[measured] LiSbTe2 (Fm-3m): unit cell = a = 6.11 Å
[measured] EuAg1.032Mg0.968 (Pnma): unit cell = a = 7.77 Å, b = 4.63 Å, c = 8.99 Å
[measured] Fe14Co3Ni3 (Im-3m): unit cell = a = 2.85 Å
[measured] K3Fe2O4 (Fddd): unit cell = a = 5.96 Å, b = 11.4 Å, c = 17.18 Å, 16.2 Å³ per atom
[measured] NaGa3P2H4O12 (P21/c): unit cell = 9.7 Å³ per atom
[measured] Tb2Al6Si4Au (R-3m, 293 K): unit cell = a = 4.18 Å, c = 50.45 Å, 19.6 Å³ per atom
[measured] EuNi2P4 (Fddd, powder): unit cell = a = 5.19 Å, b = 9.48 Å, c = 18.99 Å
[measured] Ca2MgWO6 (P21/c, 293 K): unit cell = 11.6 Å³ per atom
[measured] VAl(TeO4)2 (P21/c, 298 K): unit cell = b = 4.84 Å
[measured] LiTmF4 (I41/a, nanostructure): unit cell = a = 5.13 Å, c = 10.6 Å
[measured] H2V3O8 (Pnma, powder, orthorhombic Pnam, Pnam setting): unit cell = a = 16.93 Å, b = 9.36 Å, c = 3.64 Å
[measured] Fe0.98Os0.02Si (P213, 295 K): unit cell = a = 4.49 Å
[measured] SmHBr (P4/nmm, powder): unit cell = c = 7.21 Å
[measured] VO2 (C2/m, powder): unit cell = a = 12.03 Å, b = 3.69 Å, c = 6.42 Å
[measured] TbFe6Ge6 (Cmcm): unit cell = a = 8.13 Å, b = 17.7 Å, c = 5.13 Å, 14.2 Å³ per atom
[measured] Na3ScB2O6 (P21/c, 153 K): unit cell = 11.1 Å³ per atom
[measured] CaSiO3 (P-1): unit cell = 13.4 Å³ per atom
[measured] Zn0.875Mg0.125O (P63mc, wurtzite, 298 K): unit cell = a = 3.25 Å
[measured] NaInS1.5Se0.5 (R-3m): unit cell = a = 3.84 Å, c = 20.16 Å
[measured] EuGePt (P213): unit cell = a = 6.55 Å, 23.4 Å³ per atom
[measured] YbCl2 (Pbca): unit cell = a = 6.7 Å, b = 13.18 Å, c = 6.96 Å, 25.6 Å³ per atom
[measured] C24H16S3 (P21, 296 K): unit cell = 11.2 Å³ per atom
[measured] KNp3Cl4O7 (Pna21, 100 K): unit cell = a = 19.49 Å, b = 11.29 Å, c = 5.65 Å, 20.7 Å³ per atom
[measured] HfVGe (I4/mmm, powder): unit cell = a = 3.73 Å, c = 14.35 Å